SrV2O6 (Pnma) | measured | unit cell a = 9.69 Å, b = 3.69 Å, c = 12.57 Å, 12.5 Å³ per atom
Y6WO12 (R-3) | measured | unit cell a = 9.75 Å, c = 9.31 Å, 13.4 Å³ per atom
Ca2CuO3 (Immm, polycrystal) | measured | unit cell b = 3.78 Å
Na2Cu(CO3)2 (P21/c, powder) | measured | unit cell b = 8.17 Å
Na3HS (Pnma, powder) | measured | unit cell a = 6.76 Å, b = 8.9 Å, c = 6.29 Å
SrGaAu (Imma) | measured | unit cell a = 4.66 Å, b = 7.72 Å, c = 7.93 Å
NiSi (Pnma, orthorhombic Pnma, Pnma setting) | measured | unit cell a = 5.18 Å, b = 3.33 Å
Ag15P4S16Cl3 (I-43d) | measured | unit cell a = 14.84 Å, 21.5 Å³ per atom
VFe2Si (Fm-3m) | measured | unit cell a = 5.63 Å, 11.2 Å³ per atom
TbGa3 (Pm-3m) | measured | unit cell a = 4.29 Å, 19.7 Å³ per atom
KB6H4O2F6 (P-1, 110 K) | measured | unit cell 11.2 Å³ per atom
Tm2TiAl3 (R-3m, powder, 295 K) | measured | unit cell c = 13.41 Å
C10H8ClCuN2S (P-1, 298 K) | measured | unit cell 11.5 Å³ per atom
Ga4SnSe7 (Pc, 293 K) | measured | unit cell a = 7.58 Å, b = 6.67 Å, c = 13.02 Å
CuAgS (Cmcm) | measured | unit cell c = 7.94 Å
FePS3 (C2/m, powder, monoclinic layered) | measured | unit cell a = 5.94 Å, b = 10.3 Å, c = 6.72 Å
K5NaCe2S6O24 (C2/m, 173 K) | measured | unit cell 14.3 Å³ per atom
Sm4Mo4O11 (Pbam, 293 K) | measured | unit cell a = 10.87 Å, b = 16.1 Å, c = 5.72 Å, 13.2 Å³ per atom
V4GaS8 (F-43m, powder, 295 K) | measured | unit cell a = 9.66 Å
C5H8O3NCl (C2/c, 293 K) | measured | unit cell 10.5 Å³ per atom
Co2P3H17C4N2O9 (P-1, 293 K) | measured | unit cell 10.0 Å³ per atom
CaCrSi4O10 (P4/ncc) | measured | unit cell a = 7.38 Å, c = 15.12 Å
SrErCuS3 (Cmcm, 298 K) | measured | unit cell a = 3.93 Å, b = 12.96 Å, c = 10.1 Å, 21.4 Å³ per atom
AuCN (P6mm, powder, 10 K) | measured | unit cell c = 5.1 Å
Ba2MgReO6 (Fm-3m, 295 K) | measured | unit cell a = 8.08 Å
NaGa(GeO3)2 (C2/c, 293 K) | measured | unit cell a = 9.93 Å, b = 8.86 Å, c = 5.47 Å
LiTl3Mo2O8 (P63mc, 298 K) | measured | unit cell a = 6 Å, c = 15.82 Å, 17.6 Å³ per atom
(NH4)Mg(HSO4)(SO4)(H2O)2 (P-1, triclinic kröhnkite-type chain structure E1, ordered H, 100 K) | measured | unit cell a = 7.06 Å, b = 7.71 Å, c = 8.34 Å
ZrHg3Se2Br6 (P21/c) | measured | unit cell 29.9 Å³ per atom
C7H7NS4W (P-1, 296 K) | measured | unit cell 13.3 Å³ per atom
Zn0.99Cu0.01Ga2O4 (Fd-3m) | measured | unit cell a = 8.33 Å
KMoP2O8 (P21/c) | measured | unit cell 14.3 Å³ per atom